Laboratory data

Measurements on Se (P3121, powder) yield a unit cell of a = 4.37 Å, c = 4.95 Å.
By experiment, one obtains for DyNi4As2 (P42/mnm) a unit cell of c = 3.76 Å.
Measurements on MnCr2O4 (Fd-3m, powder, 298 K) yield a unit cell of a = 8.44 Å.
By experiment, one obtains for Na4Zr2TiC4O16 (C2/c) a unit cell of 11.2 Å³ per atom.